It takes 0.95 eV to lift an electron across the gap of Cu3SbSe3.

Another example is Cs3Sb1.86Bi0.14Cl9, with a gap of 2.88 eV.